Laboratory data

According to lab measurements, Co0.333Ni0.667 (Fm-3m) has a unit cell of a = 3.54 Å. In the laboratory, Li5AlO4 (Pmmn) shows a unit cell of a = 6.3 Å, b = 6.42 Å, c = 4.62 Å, 9.3 Å³ per atom. In the laboratory, YGe2Rh2 (I4/mmm) shows a unit cell of a = 4.1 Å, c = 10.21 Å, 17.2 Å³ per atom. According to lab measurements, C14H12N2O4 (P-1) has a unit cell of a = 3.88 Å, b = 8.91 Å, c = 10.02 Å. In the laboratory, SmPtGe (Pmmn) shows a unit cell of a = 4.4 Å, b = 14.28 Å, c = 7.57 Å. In the laboratory, YbZn2As2 (P-3m1, powder) shows a unit cell of c = 6.96 Å. In the laboratory, ErBO3 (C2/c, powder) shows a unit cell of a = 11.29 Å, b = 6.52 Å, c = 9.55 Å. According to lab measurements, Ba2US6 (P42/nmc, 100 K) has a unit cell of a = 5.41 Å, c = 15.73 Å, 25.6 Å³ per atom. According to lab measurements, C26H12F6N2S4 (P-1) has a unit cell of a = 6.05 Å, b = 8.18 Å, c = 23.27 Å. In the laboratory, SmGa3Cu (I4mm, 293 K) shows a unit cell of a = 4.14 Å, c = 10.56 Å, 18.1 Å³ per atom. According to lab measurements, V3Si (Pm-3n) has a unit cell of a = 4.73 Å, 13.2 Å³ per atom. According to lab measurements, Rb (Im-3m, 12 K) has a unit cell of a = 5.59 Å.